Reported measurements

Researchers measured Tm(FeGe)2 (I4/mmm, of the Tm moments, down to 0.4 K, by heat capacity, on a single crystal, for Tm) and found that its magnetic order is none.
Researchers measured LiLa2RuO6 (P21/c, with ferromagnetic layers stacked antiferromagnetically, by neutron diffraction, on a powder, at low temperature) and found that its magnetic order is antiferromagnetic.
Researchers measured Ho4FeGa12 (Im-3m, of the Ho moments, from the magnetic susceptibility, on flux-grown crystals, at low temperature, for Ho) and found that its magnetic order is antiferromagnetic.
Researchers measured MnCl2 (R-3m, in a pattern not fully determined, by neutron diffraction, on a single crystal, at low temperature) and found that its magnetic order is antiferromagnetic.